Values from experiment

| composition | value [GPa], lab-measured |
|---|---|
| CdGa2S4 (I-4, powder, defect chalcopyrite, 300 K): defect chalcopyrite to defect NaCl-type | 19 |
| P (Cmce, powder, A17 orthorhombic to A7 rhombohedral, 300 K): onset of A17 to A7 transition on compression | 5 |